Pb0.85Sn0.15Te exhibits a band gap of around 0.11 eV. How wide is the band gap in LiCu3TiTe4? It's around 1.34 eV.